Laboratory data

formula	unit cell (lab-measured)
AgUF6 (P42/m, 100 K)	a = 5.419 Å